LiBa₂InS₄ is a wide-gap material. Its bandgap is 3.05 eV. With a bandgap of 3.88 eV, Li₆PS₅Cl is a wide-gap material. The accepted value for the bandgap of Li₂IrO₃ is approximately 0.34 eV. The conduction band of Li₂MnO₃ lies 2.17 eV above its valence band.